Measured properties

Mg (P63/mmc) | measured | bulk modulus 35.6 GPa
ScVO4 (I41/amd, powder, zircon, 300 K) | measured | bulk modulus 178 GPa
Mg0.75Fe0.25O (Fm-3m, 300 K) | measured | bulk modulus 160 GPa
Zn0.955Be0.045Te (F-43m, zincblende) | measured | bulk modulus 52.86 GPa
TiC0.98 (Fm-3m, 300 K) | measured | bulk modulus 233 GPa
MnN (I4/mmm, powder) | measured | bulk modulus 173 GPa
Re0.10Mo0.90B2 (R-3m) | measured | bulk modulus 274 GPa
CrSb2 (I4/mcm, powder) | measured | bulk modulus 77 GPa